Ba3S(GeOS3) is known to have a band gap of about 3.63 eV.

Cu(NCS)2 is characterized by a band gap of approximately 1.3 eV.